Another example is silver dimolybdate (Ag2Mo2O7), with a band gap of 2.63 eV. LiMo6Se8 is a metallic conductor, and has no band gap. HoMo6Se8 is a metallic conductor, and has no band gap. The valence and conduction bands of cesium lithium molybdate (CsLiMoO4) are separated by around 4.2 eV.